Be5Os is a metal, with no energy gap.

The energy gap of Cd0.97Be0.03Te is approximately 1.61 eV.

NbBe12 has an energy gap of 0 eV. It is a metal.

What is the energy gap of Be0.6Zn0.4O? It is 5.01 eV.

UBe13 is metallic, so its energy gap is 0 eV.

What is the energy gap of RuBe2? It has none, as it is a metal.